Band gap
- RhSe3: 0.7 eV
- PbVO2(SeO3)F: 2.69 eV
- Pb7Bi4Se13: 0.29 eV
- GeS0.39Se0.61: 1.33 eV
- Cs2Mo12Se14: 0 eV
- PdSe2: 0.4 eV
- MnSb2Se4: 0.31 eV
- SrZnSnSe4: 2.14 eV
- CsInSn2Se6: 1.78 eV
- NaHfCuSe3: 1.3 eV